The bandgap is 2.55 eV in silver aluminium selenide, against 1.68 eV in Ag2In2SiSe6. The accepted value for the bandgap of AgInGeSe4 is about 1.58 eV. The bandgap in silver chromite (AgCrO2) amounts to 1.68 eV. Silver subfluoride (Ag2F) has no bandgap: it is a metal. It takes approximately 3.12 eV to lift an electron across the bandgap of Ag2ZrF2(SeO3)2. Li0.5Ag0.5GaSe2 has a 2.2 eV bandgap. Consider silver bismuth telluride, which has a bandgap of 0.3 eV. The bandgap in AgBi(PS3)2 amounts to around 1.7 eV. AgZnPS4 has a 2.76 eV bandgap.